Table 5. Band gap of some solids
Material	Eg (eV)
Sr2ZnGe2O7	4.31
SrZn2P2	1.7
SrCdSnS4	2.05
SrZnSiSe4	1.93
Sr2SnS3F2	3.06
Sr2YNbO6	3.9
Sr0.95Ti0.995Cu0.005O3	3.3
SrCu2Sb2	0
SrEr2S4	3.54
Sr2CdTeO6	3.8